Ba₂AsSbSe₅ is known to have a band gap of 1.43 eV.

With a band gap of 2.2 eV, GaP0.8As0.2 is a semiconductor.

The band gap of Mn₂As₄H₃₂S₁₆N₈ is approximately 2.31 eV.

AgHgAsS₃ has a 1.9 eV band gap.

For SrFe₄As₁₂, the band gap is zero.

AlAs's band gap is 2.16 eV.

With a band gap of 4.0 eV, As₂O₃ is a wide-gap material.

MgSiAs₂ is known to have a band gap of 1.83 eV.

The band gap in CeRu₄As₁₂ amounts to 0.1 eV.

The accepted value for the band gap of La₅As₂S₉Cl₃ is about 2.87 eV.